CoU6 is a metal, with no band gap.

Co(IO3)2's band gap is around 3.7 eV.

CoBi is metallic, so its band gap is 0 eV.

Li2Co(WO4)2's band gap is about 2.96 eV.

It takes 7.5 eV to lift an electron across the band gap of SrCl2.

For Cs3Sb0.96Bi1.04Cl9, $E_g$ = 2.83 eV.